BaFe₂Al₉ is a metal, with no gap.

Elemental iron is a metal (E_g = 0 eV).

CeFe₄P₁₂ (E_g = 0.13 eV) is a narrow-gap material.

With a gap of around 2.06 eV, samarium orthoferrite (SmFeO₃) is a semiconductor.

The gap of FeAsSe is about 0.6 eV.

For BaZr0.96Fe0.04O3, the gap is approximately 3.4 eV.